For Ca3Cu2O4Cl2, the band gap is approximately 1.4 eV. For calcium disilicide, the band gap is zero. For calcium aluminum silicon nitride (CaAlSiN3), Eg = 4.91 eV. The band gap of Ca(ZnSb)2 is about 0.26 eV.